NiSi (Pnma, powder, 1900 K): pressure above which the CsCl-type phase is stable at 1900 K, where it forms from the intermediate FeSi-type phase and not directly from Pnma | experimental | value 46 GPa
ZnO (P63mc, powder, wurtzite (B4) to rocksalt (B1), 300 K): B4 to B1 on increasing pressure, onset of B1 diffraction lines | experimental | value 10 GPa
GaP (F-43m, zincblende): zincblende to GaP-II, onset on compression | experimental | value 22 GPa
C6H12 (P21/c, powder, 295 K): Approximate pressure above which monoclinic cyclohexane (P21/n) transforms to a triclinic phase, on slow compression at room temperature | experimental | value 7 GPa
InTe (Fm-3m): Approximate pressure at which rock-salt (B1, Fm-3m) InTe transforms to the CsCl-type (B2, Pm-3m) structure on compression | experimental | value 15 GPa
ZnO (Fm-3m, 295 K): Pressure at which wurtzite Zn0.854Cu0.146O (14.6% of the Zn replaced by Cu) starts to turn into the cubic rock-salt phase on compression at room temperature (an onset on loading, not an equilibrium pressure) | experimental | value 10.2 GPa
Ga2O3 (C2/m): Zero-pressure bulk modulus of bulk β-Ga2O3 from an equation-of-state fit to its volume under pressure, with a fitted pressure derivative B0' of 2.4 | experimental | value 202 GPa
SiNi (P213, powder, 1550 K): Transition pressure of NiSi from the MnP-type Pnma phase (stable below) to the FeSi-type P213 phase (stable above), at about 1550 K; uncertainty 4.5 GPa | experimental | value 12.5 GPa
Sb (R-3m, film): Pressure at which antimony (initially R-3m) becomes body-centred cubic (Im-3m, Sb-III) under nanosecond laser shock compression, at the raised temperature of the Hugoniot; it follows intermediate phases and lies below the equilibrium transition pressure | experimental | value 14.6 GPa
TiOCl (Pmmn, powder, orthorhombic Pmmn to monoclinic P2_1/m, 300 K): first transition pc1, orthorhombic Pmmn to monoclinic P2_1/m with 2a x 2b x c superstructure (phases coexist above) | experimental | value 15.4 GPa
Bi (C2/m): Shock pressure at which bcc Bi-V first appears as pressure rises past monoclinic C2/m Bi-II (seen at 2.5 GPa). The bcc phase coexists with a metastable phase, Bi-M, up to 4 GPa. This is a nanosecond, non-equilibrium onset: under static compression Bi-III intervenes and bcc forms only at 7.7 GPa | experimental | value 3 GPa
CuIr2S4 (Fd-3m, powder, triclinic Phase III, 300 K): Phase II to Phase III (both triclinic) | experimental | value 9.3 GPa
InN (P63mc): Experimental pressure of the wurtzite-to-rocksalt transition of InN on compression | experimental | value 12.1 GPa
C8H10 (P21/c, powder, 295 K): Bulk modulus B0 at zero pressure (resistance to volume loss, -V dP/dV; positive means the cell shrinks under pressure) of perdeuterated para-xylene in its P21/n phase, from the isothermal equation of state measured on compression from 0.11 to 4.72 GPa at ambient temperature; uncertainty 0.4 GPa, with no phase transition in that range | experimental | value 3.5 GPa
LaH2 (Fm-3m, powder, 295 K): Pressure at which the deuteride LaD2 (fcc at ambient pressure), compressed at room temperature, starts to disproportionate into NaCl-type LaD and deuterium-rich LaD2+δ | experimental | value 11 GPa
HBr (Cmc21, 295 K): Pressure above which HBr takes the ordered Cmc2_1 structure (phase III) at room temperature, formed on compression from the orientationally disordered cubic phase I | experimental | value 13 GPa
Si2Mo (I4/mmm, powder): Bulk modulus B0 = -V dP/dV at zero pressure of tetragonal MoSi2, from a Birch-Murnaghan fit (pressure derivative B0' = 4) to the unit-cell volume measured up to 41.1 GPa at room temperature; positive means the volume shrinks under pressure, with the a axis compressing more than the c axis. Uncertainty 2.1 GPa | experimental | value 222.1 GPa
Zr (P63/mmc): Hydrostatic pressure at which annealed hcp (alpha) Zr starts to transform to the omega phase on compression (complete at about 10.9 GPa) | experimental | value 5.9 GPa
MgZn2O3 (P63mc, film): Hydrostatic pressure of the wurtzite to rock-salt transition at the Mg-rich end (x = 0.34) of a series of Zn1-xMgxO epitaxial layers, in which it falls with x from 12.6 GPa in ZnO | experimental | value 5.9 GPa
NaCl (Fm-3m, rocksalt (B1) to CsCl-type (B2)): B1 to B2 transition | experimental | value 30 GPa
BeS (F-43m, powder, 295 K): Pressure at which zinc-blende BeS begins to reappear from the NiAs-type phase on decreasing pressure at room temperature (no pressure medium) | experimental | value 43 GPa
Zn3P2 (P42/nmc): Pressure at which tetragonal Zn3P2 begins, on compression, to transform irreversibly to a high-pressure phase refined as orthorhombic Pmmn (the change is complete at about 17.7 GPa) | experimental | value 11 GPa
NbOCl2 (C2, ferroelectric (C2) to antiferroelectric (C2/c), 300 K): FE to AFE, completion of transition on compression | experimental | value 5.7 GPa
Fe3P (I-4, tetragonal schreibersite-type, 300 K): onset of volume collapse, magnetic to non-magnetic | experimental | value 21.4 GPa